disilver tungstate (Ag2WO4)
Band gap: 3.21 eV

Ag6PS5Br
Band gap: 1.95 eV

Cs2BiAgCl6
Band gap: 2.77 eV

CdAlInS4
Band gap: 3.2 eV